Measured properties

Te2Mo (P63/mmc, 100 K) by measurement -> unit cell a = 3.52 Å, c = 13.91 Å
Tm2FeAl4Ge2 (I4/mmm, polycrystal) by measurement -> unit cell a = 4.104 Å
RuRh4 (Fm-3m) by measurement -> unit cell a = 3.804 Å
La7VSe5O7 (Cmcm) by measurement -> unit cell a = 3.986 Å, b = 12.863 Å, c = 32.29 Å
KSbNO3F3 (Pbca) by measurement -> unit cell a = 7.861 Å, b = 18.092 Å, c = 7.911 Å, 15.63 Å³ per atom
Y2PdGe3 (P6/mmm) by measurement -> unit cell a = 4.192 Å, c = 4 Å
BiOBr0.25I0.75 (P4/nmm) by measurement -> unit cell a = 3.976 Å, c = 9.025 Å
HfPtSi (Pnma) by measurement -> unit cell a = 6.55 Å, b = 3.881 Å, c = 7.505 Å